| Material | E_g (eV) |
|---|---|
| NaBi3O4Cl2 | 3.04 |
| KBiSe2 (alloy) | 0.84 |